zirconium silicon sulfide
Bandgap: 0 eV

Zr₅Sb₃
Bandgap: 0 eV

Zr₃Pb
Bandgap: 0 eV

Re₂Zr
Bandgap: 0 eV

Rb₂ZrCl₄Br₂
Bandgap: 3.78 eV

Zr0.25Nb0.75
Bandgap: 0 eV